The band gap is 5.18 eV for La(OH)SO₄, 2.5 eV for Cd(LuS₂)₂, 1.88 eV for Gd₂Ti₂S₂O₅, 2.35 eV for LaS0.513Se0.487F, 2.58 eV for CdGaInS₄ and 2.77 eV for Ce₃Cl(SiS₄)₂.